Ag7PbP3S12
Gap: 2.09 eV

AgBiO3
Gap: 0.87 eV

AgH3C4IN
Gap: 2.92 eV

LaAgSb2
Gap: 0 eV

Al2Lu
Gap: 0 eV

MgAl2S4
Gap: 4.14 eV

Gd3Al5O12
Gap: 5.87 eV

V3Al
Gap: 0 eV

FeGa2.466Al0.534
Gap: 0.35 eV

LaAlO3
Gap: 5.6 eV